What is the band gap of LaTe₃? It has none, as it is a metal.

VAl(TeO₄)₂ exhibits a band gap of approximately 2.9 eV.

Another example is Ga₂Te₃, with a band gap of about 1.1 eV.

For PbBi0.4Sb1.6Te4, $E_g$ = 0.16 eV.

USbTe has no band gap: it is a metal.

The band gap of Te is approximately 0.33 eV.